Pb0.97Ge0.03Se possesses a bandgap of about 0.25 eV. Se (hexagonal) has a wider bandgap (1.8 eV) than BaSe₃ (1.6 eV). MnCu₂GeSe₄ is a semiconductor whose bandgap is approximately 1.48 eV.